The forbidden gap of bismuth sulfide bromide is around 1.88 eV.

Bismuth monobromide (BiBr) (Eg = 0.22 eV) is a narrow-gap material.

Consider BiZn2VO6, which has a forbidden gap of around 2.4 eV.

The valence and conduction bands of BiOBr0.125I0.875 are separated by 1.75 eV.